Experimental results

Q: What mean speed of sound has been measured for Mg2Si0.44Sn0.55Bi0.01 (Fm-3m, 295 K)?
A: 3.9 km/s.

Q: What mean speed of sound has been measured for AlN (P63mc)?
A: 7.1 km/s.

Task: give the experimental result for SrSm2Al2O7 (I4/mmm, polycrystal, 94.8% dense).
Answer: mean speed of sound 4.7 km/s

Q: What mean speed of sound has been measured for CrAgSe2 (R3m, 295 K)?
A: 2 km/s.

Q: What mean speed of sound has been measured for Pb0.6Sn0.4Se0.6Te0.4 (Fm-3m)?
A: 2 km/s.

Task: give the experimental result for KCu4Se3 (P4/mmm, polycrystal).
Answer: mean speed of sound 1.8 km/s